cobalt chromite (CoCr₂O₄)
Forbidden gap: 2.5 eV

YCrB₄
Forbidden gap: 0.2 eV